{"formula": "YNi2B2C (I4/mmm, 295 K): Linear compressibility along the a axis, -(1/a) da/dP, at room temperature, from lattice parameters measured up to 12 GPa (positive means that a shrinks under pressure)", "source": "lab-measured", "value [1e-3 1/GPa]": 1.8}
{"formula": "ZnCO3 (R-3c, powder): Mean volume compressibility, -(ΔV/V0)/ΔP, from a linear fit under hydrostatic pressure from 0 to about 8 GPa at room temperature; positive means that the cell shrinks (second of two runs)", "source": "lab-measured", "value [1e-3 1/GPa]": 7.2}
{"formula": "Al2SiO5 (P-1): Linear compressibility of the mean Al-O bond length in kyanite's Al2 octahedron, 0 to 4.56 GPa (positive means shortening under pressure)", "source": "lab-measured", "value [1e-3 1/GPa]": 1.98}
{"formula": "B13N2 (R-3m, powder, 295 K): Linear compressibility of the hexagonal a axis at zero pressure, -dln(a)/dP (positive means a shrinks under pressure), from a one-dimensional Murnaghan fit to room-temperature data up to 29.4 GPa", "source": "lab-measured", "value [1e-3 1/GPa]": 1.43}
{"formula": "Bi2O3 (P21/c, powder): Linear compressibility of the a axis (5.849 Å, P21/c) at zero pressure, -(1/a) da/dP, positive for shrinking, from a Murnaghan fit up to 20 GPa in argon", "source": "lab-measured", "value [1e-3 1/GPa]": 2.07}
{"formula": "Bi2S3 (Pnma): Linear compressibility -(1/c) dc/dP of Bi2S3 at room pressure along the Pnma c axis (c = 11.129 A, across the ribbons within a layer) under hydrostatic pressure; positive means the axis shortens", "source": "lab-measured", "value [1e-3 1/GPa]": 9.5}
{"formula": "InBO3 (R-3c, powder, 295 K): Linear compressibility of the c axis (along [0001]) under hydrostatic pressure, not biaxial strain: -(1/c) dc/dP at zero pressure and room temperature, from a fit over 0-31.6 GPa; positive means the axis shortens under pressure", "source": "lab-measured", "value [1e-3 1/GPa]": 3.49}
{"formula": "Ga2O3 (C2/m, nanostructure): Linear compressibility of the a axis (12.23 A, C2/m) of free-standing 14 nm beta-Ga2O3 nanocrystals at room temperature: fractional shortening per GPa of hydrostatic pressure (positive = the axis shrinks)", "source": "lab-measured", "value [1e-3 1/GPa]": 1.78}